Measured properties

Experiments find that NaSeCN (Pnma) has a unit cell of a = 8.175 Å, b = 7.065 Å, c = 5.717 Å.
Experiments find that Dy4CdPt (F-43m, powder) has a unit cell of a = 13.573 Å.
Experiment gives CaPd2 (Fd-3m, powder) a unit cell of a = 7.665 Å.
Experiment gives H2CCl2 (Pbcn, 293 K) a unit cell of a = 3.924 Å, b = 7.793 Å, c = 9.335 Å, 14.27 Å³ per atom.